Table 6. Band gap of some solids
Material	Eg (eV)
C₁₈H₁₄N₂O₂S₂	2.46
AgAlS₂	3.13
Li₄CdSn₂S₇	2.59
KBi₃S₅	1.26
Mn₂Ga₂S₅	1.58
Tl₄Sn₅S₁₂	1.51
La₄InSbS₉	2.07
SbSBr	2.22
SnS1.7Se0.3	1.87
LaMg₆Ga₆S₁₆	3.0